{"formula": "ZrC0.98O0.02 (Fm-3m)", "source": "measured", "unit cell": "a = 4.697 Å"}
{"formula": "Cu2ZnSn0.8Si0.2Se4 (I-42m)", "source": "measured", "unit cell": "a = 5.675 Å, c = 11.299 Å"}
{"formula": "Na2HgO2 (I4/mmm)", "source": "measured", "unit cell": "a = 3.42 Å, c = 13.32 Å, 15.58 Å³ per atom"}
{"formula": "LiGaSi2O6 (C2/c, 343 K)", "source": "measured", "unit cell": "10.13 Å³ per atom"}
{"formula": "Sr2CoWO6 (I4/m, powder, 295 K)", "source": "measured", "unit cell": "a = 5.583 Å, c = 7.977 Å"}
{"formula": "MgWO4 (P2/c)", "source": "measured", "unit cell": "11.00 Å³ per atom"}
{"formula": "LuAgSn (P-62m, polycrystal)", "source": "measured", "unit cell": "a = 7.238 Å, c = 4.425 Å"}
{"formula": "SrIr2B2 (Fddd)", "source": "measured", "unit cell": "b = 9.404 Å"}
{"formula": "EuGaSn (P63/mmc)", "source": "measured", "unit cell": "a = 4.524 Å"}
{"formula": "LuB2Ru3 (P6/mmm, powder)", "source": "measured", "unit cell": "a = 5.448 Å, c = 3.014 Å"}
{"formula": "Tb4RuMg (F-43m, powder)", "source": "measured", "unit cell": "a = 13.711 Å"}
{"formula": "RbSb2 (C2/m)", "source": "measured", "unit cell": "a = 14.03 Å, b = 4.14 Å, c = 8.557 Å"}
{"formula": "TiPtSi (Pnma, powder)", "source": "measured", "unit cell": "a = 6.336 Å, b = 3.802 Å, c = 7.337 Å"}
{"formula": "SbSeBr3F6 (P212121)", "source": "measured", "unit cell": "a = 8.272 Å, b = 9.454 Å, c = 12.623 Å, 22.44 Å³ per atom"}
{"formula": "V0.7Mo0.3O2 (P42/mnm, tetragonal rutile-type (average structure), 300 K)", "source": "measured", "unit cell": "a = 4.624 Å, c = 2.865 Å"}
{"formula": "As2Te3 (R-3m, powder, 300 K)", "source": "measured", "unit cell": "a = 4.047 Å, c = 29.492 Å"}
{"formula": "Li2MgSn (Fm-3m)", "source": "measured", "unit cell": "a = 6.764 Å"}
{"formula": "V2WO6 (P42/mnm, powder, 295 K)", "source": "measured", "unit cell": "c = 8.899 Å"}
{"formula": "Sr2FeO4 (I4/mmm, powder, 1.8 K)", "source": "measured", "unit cell": "a = 3.846 Å, c = 12.374 Å"}
{"formula": "UO3 (P212121)", "source": "measured", "unit cell": "b = 5.466 Å"}
{"formula": "Cd4GeS6 (Cc, 293 K)", "source": "measured", "unit cell": "a = 12.326 Å, b = 7.088 Å, c = 12.365 Å"}
{"formula": "LiFe6Ge5 (R-3m)", "source": "measured", "unit cell": "a = 5.048 Å, c = 43.64 Å, 13.38 Å³ per atom"}
{"formula": "K2SrV4O12 (P4/nbm)", "source": "measured", "unit cell": "a = 10.941 Å, c = 5.316 Å, 16.75 Å³ per atom"}
{"formula": "KCu3S2 (C2/m)", "source": "measured", "unit cell": "a = 14.773 Å, b = 3.946 Å, c = 8.182 Å"}